SnS1.6Se0.4 is a semiconductor with a bandgap of approximately 1.9 eV. Li2SrGeS4 is a wide-gap material. Its bandgap is around 3.75 eV. The bandgap of NiSbS is 0 eV, as it is metallic. Consider Mg2SnS4, which has a bandgap of 2.05 eV. It takes around 2.01 eV to lift an electron across the bandgap of SnS1.88Se0.12. Cu3BiS3 is a semiconductor with a bandgap of 1.2 eV. The bandgap of CuSCN is approximately 3.5 eV. PbGa2S4 has a bandgap of 2.38 eV. What is the bandgap of Pd16S7? It has none, as it is a metal. ZrS3 has a 2.1 eV bandgap.